Mo0.91W0.09Te2 is known to have a band gap of approximately 0.98 eV.

For W3Os, the band gap is zero.